Experimental results

CuV2O6 (P-1, assuming one of two possible magnetic structures, extrapolated to 0 K, by neutron diffraction, on a powder, for Cu) | experimental | ordered moment 0.72 μB